The conduction band of Pr3IrO7 lies approximately 0.5 eV above its valence band. What is the bandgap of B4Ir4Tm? It has none, as it is a metal.